Table 6. Energy gap of some solids
Material	$E_g$ (eV)
lanthanum dititanate (La₂Ti₂O₇)	3.8
K₂La₂Ti₃O₁₀	3.6
Ti0.9688V0.0312O2	3.22
OsTi	0
TiGa₃	0
Cs₂TiI₂Br₄	1.38